Experiment gives K2Re3C2Se5N2 (P21/c, 293 K) a unit cell of 23.56 Å³ per atom.
Experiment gives Sc2CdSe4 (Fd-3m) a unit cell of a = 11.208 Å.
Experiment gives Sc3OsC4 (Immm, 293 K) a unit cell of a = 3.327 Å, b = 4.479 Å, c = 12.357 Å.
Experiments find that DyInAu (P-62m) has a unit cell of a = 7.686 Å, c = 3.902 Å, 22.18 Å³ per atom.
Experiments find that SbS7IF6 (P212121) has a unit cell of a = 9.187 Å, b = 11.786 Å, c = 12.4 Å, 22.38 Å³ per atom.
Experiments find that CuH16C6S2N8Cl2O2 (P21/c, 298 K) has a unit cell of 10.73 Å³ per atom.
Experiments find that Ca2.08In0.88Nb1.04O6 (P21/c) has a unit cell of a = 5.529 Å, b = 5.707 Å.
Experiments find that RePC24S2N2Cl4 (P-1) has a unit cell of 20.16 Å³ per atom.
Experiment gives CH(NH2)2Mn(HCOO)3 (C2/c, powder, monoclinic hybrid perovskite, 300 K) a unit cell of a = 13.819 Å, b = 8.702 Å, c = 8.477 Å.
Experiments find that Cs3TaO8 (I-42m, powder) has a unit cell of c = 8.343 Å.
Experiment gives Na2CuP2O7 (P21/c) a unit cell of 12.65 Å³ per atom.
Experiment gives Fe2.010Mn0.980O4 (Fd-3m) a unit cell of a = 8.515 Å.
Experiments find that Ti0.852Nb0.238Al0.910 (P4/mmm) has a unit cell of c = 4.064 Å.
Experiment gives C3H5O5N7 (P21, 90 K) a unit cell of 9.74 Å³ per atom.
Experiment gives BaNaBO3 (C2/m) a unit cell of 13.51 Å³ per atom.
Experiments find that NaY(WO4)2 (I-4, 295 K) has a unit cell of a = 5.199 Å, c = 11.272 Å.